Another example is Pb₂Se₂O₇, with a bandgap of 3.49 eV.

The bandgap of dysprosium orthoniobate is approximately 4.93 eV.